Experimental results

When CaV2O8 (P-1) is measured, the unit cell is 14.73 Å³ per atom.
Researchers measured ZnPH7C4N2O3 (P212121, 100 K) and found that its unit cell is a = 5.249 Å, b = 9.641 Å, c = 14.521 Å, 10.21 Å³ per atom.
When MgO (Fm-3m) is measured, the unit cell is a = 4.208 Å.
When ZnCN2 (I-42d, 293 K) is measured, the unit cell is a = 8.805 Å, c = 5.433 Å.
Researchers measured C12H12N3O7V (P21/m, 150 K) and found that its unit cell is a = 8.185 Å, b = 6.544 Å, c = 13.867 Å.
When C8H7 (P21, 100 K) is measured, the unit cell is 9.25 Å³ per atom.
When BaGd2PtO5 (P4/mbm) is measured, the unit cell is a = 6.633 Å, c = 5.89 Å, 14.40 Å³ per atom.
Researchers measured FeF3 (R-3c, powder, 295 K) and found that its unit cell is c = 13.336 Å.
When Co3P4H20C4N2O12 (C2/c, 293 K) is measured, the unit cell is 11.10 Å³ per atom.
Researchers measured CuBrLaNb2O7 (Cmmm, powder, alpha, orthorhombic, 300 K) and found that its unit cell is a = 7.793 Å, b = 7.801 Å, c = 11.702 Å.
When NaPd3O4 (Pm-3n, powder, cubic NaPt3O4 type) is measured, the unit cell is a = 5.648 Å.
When Li0.9226Mg0.0387NbO3 (R3c, doped, ferroelectric R3c) is measured, the unit cell is a = 5.147 Å, c = 13.858 Å.
When NaNiF3 (Pnma) is measured, the unit cell is a = 5.529 Å, b = 7.695 Å, c = 5.369 Å, 11.42 Å³ per atom.
When Ga2CuCl8 (P21/c) is measured, the unit cell is 26.94 Å³ per atom.
When MoWS4 (P63/mmc) is measured, the unit cell is a = 3.168 Å.
When GdCo1.5Ni3.5 (P6/mmm) is measured, the unit cell is a = 4.931 Å, c = 3.971 Å.
When Eu2BBrN2 (R-3m) is measured, the unit cell is a = 4.073 Å, c = 26.589 Å.
When C5H8O2TeCl4 (P21/c, 193 K) is measured, the unit cell is 14.33 Å³ per atom.
When MnNi0.84V0.16Ge (P63/mmc, Ni2In-type hexagonal, 300 K) is measured, the unit cell is a = 4.11 Å, c = 5.39 Å.
Researchers measured Y2.1Te3 (Fddd) and found that its unit cell is b = 12.2 Å.
When Mg3Hg (P63/mmc) is measured, the unit cell is a = 4.868 Å, c = 8.639 Å, 22.16 Å³ per atom.
When WF5 (C2/m, 100 K) is measured, the unit cell is a = 9.496 Å, b = 14.182 Å, c = 5.071 Å.
When YCCl (C2/m) is measured, the unit cell is b = 3.713 Å, c = 9.327 Å.
When Cs3NpCl4O2 (C2/c) is measured, the unit cell is 31.91 Å³ per atom.
When ZrMoV (Fd-3m) is measured, the unit cell is a = 7.48 Å.
When C10H9BrCuNS (P-1, 293 K) is measured, the unit cell is 11.97 Å³ per atom.
Researchers measured K2Mg4U3H52O48 (P-1, 100 K) and found that its unit cell is 8.96 Å³ per atom.
When Cs2UMo2O10 (Pbca) is measured, the unit cell is a = 11.762 Å, b = 14.081 Å, c = 14.323 Å, 19.77 Å³ per atom.
When V2CoH4C4N2O6 (Pnna, 293 K) is measured, the unit cell is a = 10.279 Å, b = 11.564 Å, c = 7.482 Å, 11.70 Å³ per atom.
When NaTcO4 (I41/a, 296 K) is measured, the unit cell is a = 5.332 Å, c = 11.85 Å.
When Na2Cr2O7 (P-1) is measured, the unit cell is 14.97 Å³ per atom.
Researchers measured ZrNi3 (P63/mmc) and found that its unit cell is a = 5.309 Å, c = 4.303 Å, 13.13 Å³ per atom.